The forbidden gap is 0.36 eV for Bi1.1Sb0.9Te2S, 4.2 eV for cadmium aluminum sulfide (CdAl2S4), 1.35 eV for HfS0.4Se1.6, 4.13 eV for mercury(II) sulfate (HgSO4), 3.21 eV for Ba2SnS3F2 and 1.6 eV for nickel phosphorus trisulfide (NiPS3).